Table 5. Band gap of some solids
Material	E_g (eV)
CuNbN2	1.3
Zn2PN3	3.7
uranium mononitride (UN)	0
CsTaN2	2.2
LiSi2N3	6.4
Al23O27N5	6.2
lithium nitride	2.2
cesium sodium iron chloride (Cs2NaFeCl6)	2.07
Na0.3K0.7Ag2PS4	2.89
Na2SrGeS4	3.8